| Crystal | E_g (eV) |
|---|---|
| Li₂BaSiSe₄ | 2.47 |
| Ba₃Lu₄O₉ | 5.64 |
| Ba₂N | 0 |
| BaRu₄Sb₁₂ | 0 |
| BaCdGeS₄ | 2.58 |
| BaSe₃ | 1.6 |
| Au₅Ba | 0 |
| Ba₂Bi₃ | 0 |
| Ba1.764H2.529I | 3.1 |
| BaGa₄Se₇ | 2.64 |